It takes around 0.27 eV to lift an electron across the band gap of nickel disulfide (NiS₂). Y₂Ni₇ has a band gap of 0 eV. It is a metal.